Values from experiment

In the laboratory, PrPO4 (P21/c) shows a melting point of 2211 K.
According to lab measurements, Na2GeSe3 (P21/c) has a melting point of 850 K.
According to lab measurements, BaBrI (Pnma) has a melting point of 1056 K.
According to lab measurements, WO3 (P4/nmm) has a melting point of 1746 K.
According to lab measurements, LaInO3 (Pnma) has a melting point of 2153 K.
According to lab measurements, CdGa2Se4 (F-43m) has a melting point of 1238 K.
According to lab measurements, CeSb (Fm-3m) has a melting point of 2093 K.
According to lab measurements, NaReO4 (I41/a) has a melting point of 687 K.
In the laboratory, LiNO3 (R-3c) shows a melting point of 525 K.
According to lab measurements, SbSI (Pnma) has a melting point of 675 K.
According to lab measurements, Li (Im-3m) has a melting point of 454 K.
According to lab measurements, Ni (Fm-3m) has a melting point of 1728 K.
In the laboratory, NbCl5 (C2/m) shows a melting point of 479 K.
According to lab measurements, MoF6 (Im-3m) has a melting point of 290.7 K.
According to lab measurements, NiSi (Pnma) has a melting point of 1273 K.
In the laboratory, Cs1.06Rb0.94 (Im-3m) shows a melting point of 282.9 K.
According to lab measurements, CH4N2S (I4/mcm) has a melting point of 423 K.
According to lab measurements, PbCl2 (Pnma) has a melting point of 774.1 K.
According to lab measurements, CeNiIn (P-62m) has a melting point of 1083 K.
According to lab measurements, Li2CO3 (C2/c, powder) has a melting point of 990 K.
In the laboratory, FeCl3 (R-3) shows a melting point of 581 K.
In the laboratory, Cd3As2 (Fm-3m) shows a melting point of 994.1 K.
In the laboratory, Mg2Pb (Fm-3m, by thermal analysis) shows a melting point of 823 K.
According to lab measurements, AuGa (Pnma) has a melting point of 735 K.
According to lab measurements, GaP (F-43m) has a melting point of 1730 K.
In the laboratory, FeS (P63/mmc) shows a melting point of 1463 K.
In the laboratory, Yb2Pb (Pnma) shows a melting point of 1519 K.
According to lab measurements, Bi2Te3 (R-3m) has a melting point of 853.1 K.
In the laboratory, Sb2O3 (Pccn) shows a melting point of 928.1 K.
According to lab measurements, Br3P (Pnma) has a melting point of 232 K.
In the laboratory, Cs2TeBr6 (Fm-3m) shows a melting point of 1040 K.
According to lab measurements, TlBr (Pm-3m) has a melting point of 733.1 K.